MnBi (P63/mmc, near 0 K) by measurement -> magnetic anisotropy constant -0.2 MJ/m³